Experimental results

## In0.596Sn0.352Pd3.052 (I4/mmm)
Measured results
unit cell: a = 4.105 Å, c = 7.463 Å

## Mg(OH)2 (P-3m1, powder, brucite, trigonal, 300 K)
Measured results
unit cell: a = 3.15 Å, c = 4.783 Å

## WO3 (Pnma)
Measured results
unit cell: a = 7.57 Å, b = 7.341 Å, c = 7.754 Å, 13.47 Å³ per atom

## Ce2NiB10 (Pbam)
Measured results
unit cell: a = 5.654 Å, b = 11.257 Å, c = 4.201 Å, 10.28 Å³ per atom

## Cu2Zn0.5Mg0.5SnS4 (I-4, film)
Measured results
unit cell: a = 5.473 Å, c = 10.967 Å

## NdTe3 (Cmcm)
Measured results
unit cell: a = 4.347 Å, b = 25.851 Å, c = 4.363 Å

## H8C5O3 (P21/c, 100 K)
Measured results
unit cell: 8.94 Å³ per atom

## HfPbO3 (Pbam, powder)
Measured results
unit cell: a = 5.84 Å, b = 11.706 Å, c = 8.175 Å